CsSn0.28Ge0.72Br3
Energy gap: 2.3 eV

CsGeI3
Energy gap: 1.6 eV